| Crystal | Band gap (eV) |
|---|---|
| Hf3Fe(CuS4)2 | 0.22 |
| FeSi2 | 0.85 |
| Ga(IO3)3 | 3.94 |
| GaAs | 1.42 |